Experimental results

Experiments find that Li2BaSn (Pmmn, 295 K) has a unit cell of a = 7.203 Å, b = 4.929 Å, c = 6.335 Å.
Experiments find that Cu0.039Sr0.016Bi2.07Se3 (R-3m, doped, tetradymite, hexagonal setting) has a unit cell of a = 4.144 Å, c = 28.673 Å.
Experiment gives H2C2N (P21/c, 315 K) a unit cell of 10.66 Å³ per atom.
Experiment gives NaAlSi2O6 (C2/c, 166 K) a unit cell of 10.03 Å³ per atom.
Experiments find that NaMnAs (P4/nmm) has a unit cell of a = 4.213 Å, c = 7.096 Å.
Experiments find that BiOI (P4/nmm, powder) has a unit cell of a = 3.999 Å, c = 9.167 Å.
Experiment gives V2O5 (Pmmn, powder, 12 K) a unit cell of c = 4.33 Å.
Experiments find that As2S3 (P-1) has a unit cell of 24.42 Å³ per atom.
Experiments find that NaMgPO4 (P212121) has a unit cell of a = 6.821 Å, b = 8.828 Å, c = 15.25 Å, 10.93 Å³ per atom.
Experiment gives H7C6NO2 (R-3, 90 K) a unit cell of a = 24.913 Å, c = 5.246 Å, 9.79 Å³ per atom.
Experiments find that V2O3 (Ia-3, powder, cubic bixbyite, 298 K) has a unit cell of a = 9.394 Å.
Experiments find that NiCl2 (R-3m) has a unit cell of a = 3.48 Å.
Experiments find that CuAsPbS3 (Pmn21) has a unit cell of b = 8.076 Å.
Experiments find that CdH4C3SBrN3 (P21/c, 296 K) has a unit cell of 14.35 Å³ per atom.
Experiments find that Cu2ZnSnS4 (I-4, film) has a unit cell of a = 5.42 Å.
Experiment gives C8H8F6N4NiO2Si (P4/mmm, 298 K) a unit cell of a = 7.015 Å, c = 7.566 Å, 12.41 Å³ per atom.
Experiment gives C6H18N2PbBr4 (P21/c, layered perovskite, phase 1, 238 K) a unit cell of a = 11.842 Å, b = 8.038 Å, c = 8.44 Å.
Experiments find that C5H4ClO2 (P-1, 295 K) has a unit cell of 11.64 Å³ per atom.
Experiment gives LuH9C5N2O8 (C2221, 293 K) a unit cell of a = 6.617 Å, b = 18.2 Å, c = 8.378 Å, 10.09 Å³ per atom.
Experiment gives Hf2Rh (Fd-3m) a unit cell of a = 12.317 Å.
Experiments find that SrP3 (C2/m) has a unit cell of c = 5.69 Å.
Experiments find that UBi (Fm-3m, 300 K) has a unit cell of a = 6.364 Å.
Experiment gives Cs2Nb3PSeO19 (P-1, 296 K) a unit cell of 18.96 Å³ per atom.
Experiment gives Ce2Ga12Ni (P4/nbm, 298 K) a unit cell of a = 6.036 Å, c = 15.506 Å, 18.83 Å³ per atom.
Experiment gives K2C2O5N2H4 (P21/c, 150 K) a unit cell of 11.82 Å³ per atom.
Experiments find that EuBr3 (Cmcm, powder) has a unit cell of c = 9.112 Å.
Experiment gives Cs2CoO3 (Cmce) a unit cell of a = 6.01 Å, c = 13.76 Å.
Experiment gives BaHfB2O6 (R3c, 295 K) a unit cell of a = 5.154 Å, c = 33.901 Å, 13.00 Å³ per atom.
Experiment gives C14H18Cl2N6O6Pd (P-1, 233 K) a unit cell of 10.84 Å³ per atom.
Experiments find that C9H5F4IO2S (P-1, 110 K) has a unit cell of 12.27 Å³ per atom.
Experiment gives U3O8 (C222) a unit cell of a = 6.704 Å, b = 11.95 Å, c = 4.142 Å, 15.08 Å³ per atom.
Experiment gives Tm3Mn3Ga2Si (P-62m) a unit cell of a = 6.875 Å, c = 4.189 Å, 19.05 Å³ per atom.